Forbidden gap
- Sc₃FeC₄: 0 eV
- Ni(CN)₂: 2.0 eV